[lab-measured] Ca3Fe2Si3O12 (Ia-3d, 298.15 K): standard entropy = 316.4 J/(mol K)
[lab-measured] Fe4(P2O7)3 (P21/c, 298.15 K): standard entropy = 561 J/(mol K)
[lab-measured] Fe1.11Te (P4/nmm, 298.15 K): standard entropy = 89 J/(mol K)
[lab-measured] LaS (Fm-3m, 298.15 K): standard entropy = 73.2 J/(mol K)
[lab-measured] ReO3 (Pm-3m, 298 K): standard entropy = 69.24 J/(mol K)
[lab-measured] MgSiO3 (Pbca, 298.15 K): standard entropy = 66.3 J/(mol K)
[lab-measured] C (P63/mmc, 298.15 K): standard entropy = 5.7 J/(mol K)
[lab-measured] KBH4 (Fm-3m, 298.15 K): standard entropy = 106.6 J/(mol K)
[lab-measured] SrMoO4 (I41/a, 298.15 K): standard entropy = 136.4 J/(mol K)
[lab-measured] AlCl3 (C2/m, 298.15 K): standard entropy = 109.3 J/(mol K)
[lab-measured] BeAl2O4 (Pnma, at 298 K, from the measured heat capacity): standard entropy = 66.3 J/(mol K)
[lab-measured] Ce (Fm-3m, 298.15 K): standard entropy = 72 J/(mol K)